| composition | value [Ge fraction x in Mn3+δGa1-xGex], experimental |
|---|---|
| Mn3Ge (P63/mmc): Approximate Ge fraction x in hexagonal D019 Mn3+δGa1-xGex at which the low-temperature orthorhombic distortion (which comes with a steep rise in the weak ferromagnetic moment) vanishes. The distortion appears only once more than about 40% of the Ge in Mn3Ge is replaced by Ga; with less Ga the crystal stays hexagonal | 0.6 |